For LaRu₄Sb₁₂, the band gap is zero.

Ruthenium monosilicide (RuSi) has a band gap of about 0.26 eV.

It takes 0.24 eV to lift an electron across the band gap of TiSiRu₂.

RuGe has a band gap of about 0.15 eV.

For CeRu₄P₁₂, E_g = 0.08 eV.

What is the band gap of MoRuP? It has none, as it is a metal.

RuS1.90's band gap is 1.25 eV.

Ce₂Ge₅Rh₃ is metallic, so its band gap is 0 eV.

CeRh₃ is a metallic conductor, and has no band gap.

PuRh₃ is a metallic conductor, and has no band gap.